Hf0.75Nb0.25 has no energy gap: it is a metal. For C22H14 (P-1), $E_g$ = 1.78 eV. It takes around 1.36 eV to lift an electron across the energy gap of (NH4)2PtI6. The accepted value for the energy gap of Ba1.8H2.6I is about 3.1 eV.